It takes around 3.5 eV to lift an electron across the energy gap of LiTa₃(Bi₂O₇)₂.

The energy gap of TaFeSb (0.53 eV) is narrower than that of K₃Ta₂S₁₁ (2.21 eV).

The energy gap of NiTa₂ is 0 eV, as it is metallic.

It takes 2.21 eV to lift an electron across the energy gap of Rb₃Ta₂AsS₁₁.

What is the energy gap of Ta₃Si? It has none, as it is a metal.

What is the energy gap of Ta₅Ge₃? It has none, as it is a metal.

LaTaO₂N (E_g = 1.9 eV) is a semiconductor.

For Ba₅Ta₄O₁₅, E_g = 3.9 eV.

For tantalum(III) nitride (TaN), the energy gap is zero.